Values from experiment

Q: What unit cell has been measured for Na2AlCoF7 (C2/c)?
A: 12.01 Å³ per atom.

Task: give the experimental result for NbB2 (P6/mmm, ceramic, AlB2-type hexagonal).
Answer: unit cell a = 3.111 Å, c = 3.267 Å

Task: give the experimental result for Ba3CrO5 (I4/mcm, powder).
Answer: unit cell a = 7.303 Å, c = 11.67 Å

Task: give the experimental result for CrTe2 (P-3m1, film, 39 layers).
Answer: unit cell c = 6.13 Å

Task: give the experimental result for CoIr (Fm-3m).
Answer: unit cell a = 3.71 Å

Task: give the experimental result for SrH18O10 (P4/ncc, 20 K).
Answer: unit cell a = 8.984 Å, c = 11.517 Å, 8.01 Å³ per atom

Task: give the experimental result for Cs2PoBr6 (Fm-3m).
Answer: unit cell a = 10.99 Å, 36.87 Å³ per atom

Q: What unit cell has been measured for Fe2N (P-31m)?
A: a = 4.787 Å, c = 4.42 Å, 9.75 Å³ per atom.

Task: give the experimental result for AgVF6 (P-4c2, powder).
Answer: unit cell a = 4.9 Å, c = 9.42 Å

Q: What unit cell has been measured for ZrCoSn (P-62m)?
A: a = 7.133 Å, c = 3.571 Å, 17.48 Å³ per atom.

Task: give the experimental result for CeIn5Co (P4/mmm).
Answer: unit cell a = 4.601 Å, c = 7.54 Å, 22.80 Å³ per atom

Task: give the experimental result for NbCo2B3 (Pnma).
Answer: unit cell a = 5.371 Å, b = 3.244 Å, c = 12.415 Å